Experiments find that FeP (Pnma, MnP-type orthorhombic) has a bulk modulus of 205 GPa.
Experiment gives CaSO6H4 (C2/c, 295 K) a bulk modulus of 42 GPa.
Experiment gives NbS2 (R3m, 3-layer polytype, powder) a bulk modulus of 57 GPa.
Experiments find that NaI (Fm-3m, 295 K) has a bulk modulus of 16.1 GPa.
Experiments find that C14H10 (P21/c, 295 K) has a bulk modulus of 8.4 GPa.
Experiment gives SnWO4 (P213, powder) a bulk modulus of 22.9 GPa.
Experiments find that MgCO3 (R-3c, powder, calcite structure, 300 K) has a bulk modulus of 107 GPa.
Experiment gives TeO2 (P43212, 0 K) a bulk modulus of 48.7 GPa.
Experiment gives Re2C (P63/mmc) a bulk modulus of 396 GPa.
Experiments find that ZrSiS (P4/nmm, tetragonal PbFCl-type) has a bulk modulus of 141 GPa.
Experiments find that LaCrSb3 (Pbcm, powder, orthorhombic Pbcm, 300 K) has a bulk modulus of 79.8 GPa.
Experiments find that SrFe4Sb12 (Im-3, powder, filled skutterudite, 300 K) has a bulk modulus of 91 GPa.
Experiment gives CoN2 (Pnnm) a bulk modulus of 216 GPa.
Experiments find that Cr2O3 (R-3c) has a bulk modulus of 234 GPa.
Experiments find that SrMnO3 (P63/mmc, 6-layer polytype, powder) has a bulk modulus of 143.7 GPa.
Experiment gives Mo3Sb7 (Im-3m, 300 K) a bulk modulus of 117 GPa.
Experiment gives SnGe3Te4 (R3m) a bulk modulus of 34 GPa.
Experiment gives GaCuS2 (I-42d) a bulk modulus of 96 GPa.
Experiments find that SiO2 (P42/mnm, rutile-type (stishovite)) has a bulk modulus of 302 GPa.
Experiments find that FeGe (P6/mmm, hexagonal kagome parent cell) has a bulk modulus of 135 GPa.
Experiment gives La5Ti5O17 (P21/c, powder, monoclinic layered perovskite-related, n=5 member of AnBnO3n+2, 295 K) a bulk modulus of 142.2 GPa.
Experiment gives Ca1.001Mg0.987Fe0.010Mn0.002C2O6 (R-3) a bulk modulus of 94.1 GPa.
Experiments find that LiFePO4 (Pnma, powder, olivine, 300 K) has a bulk modulus of 99 GPa.
Experiment gives C18H12 (P-1, powder) a bulk modulus of 9 GPa.
Experiments find that ZnSb (Pbca, 300 K) has a bulk modulus of 54.75 GPa.
Experiment gives HfB2 (P6/mmm, powder) a bulk modulus of 282 GPa.
Experiments find that K (Im-3m) has a bulk modulus of 3.2 GPa.
Experiments find that K2SeBr6 (Fm-3m) has a bulk modulus of 16.7 GPa.
Experiments find that Zr2.86N3.52O0.48 (I-43d) has a bulk modulus of 219 GPa.
Experiment gives AgCl (Fm-3m) a bulk modulus of 44 GPa.
Experiments find that FeSe2 (Pnnm, marcasite-type orthorhombic, 300 K) has a bulk modulus of 114.1 GPa.
Experiment gives RuBr3 (Pmmn, powder, beta, chain structure with Ru-Ru dimers, 300 K) a bulk modulus of 14 GPa.